| Crystal | Forbidden gap (eV) |
|---|---|
| OsSi₂ | 1.4 |
| Al₂(FeSi)₃ | 0.18 |
| Ce₅Si₃ | 0 |
| Ir₄Si₁₀Y₅ | 0 |